Another example is CsSnCl2.7Br0.3, with a band gap of 2.71 eV.

Cs3Bi2Br6.75Cl2.25 is a semiconductor with a band gap of about 2.67 eV.

For CsPbBr₂Cl, the band gap is 2.57 eV.

Cs₂Te exhibits a band gap of about 3.3 eV.

Another example is Cs₂LiVO₄, with a band gap of 3.7 eV.

For Cs3Bi1.6Sb0.4Br9, the band gap is 2.52 eV.

CsBaAsS₄ ($E_g$ = 2.91 eV) is a semiconductor.

Cs₂SnS₁₄ has a 2.44 eV band gap.

Take the band gap of CsAgSe₄ to be 1.63 eV.

Cs₂KBiCl₆'s band gap is about 3.35 eV.